Some typical values of the bandgap are 0 eV for GeIrLa, 1.87 eV for lanthanum trihydride, 0 eV for LaAl₃Pd₂ and 0 eV for La(CoB)₂.